E_g(As0.72P0.28) = 0.17 eV.

Take the gap of LiEuAsS3 to be about 2.0 eV.

CaRbFe4As4 has no gap: it is a metal.

ZnSnAs2 has a 0.7 eV gap.

The gap in RbSnAsS5 amounts to around 2.07 eV.

CaAs3's gap is 0.17 eV.

The gap of Ca2CdAs2 is 1.0 eV.

RuAs2 (E_g = 0.8 eV) is a semiconductor.

AsP exhibits a gap of around 0.23 eV.

It takes 2.5 eV to lift an electron across the gap of As2S3.